Take the bandgap of BaGe7P12 to be 1.6 eV. BaSi2O2N2 is an insulator with a bandgap of approximately 6.6 eV. BaAlGe has a bandgap of 0 eV. It is a metal. BaNb2O6 has a bandgap of 3.77 eV. $E_g$(BaCdGeS4) = 2.58 eV. It takes 4.0 eV to lift an electron across the bandgap of BaO.